Band gap
- ZrNiSn: 0.46 eV
- KZrCuSe3: 0.9 eV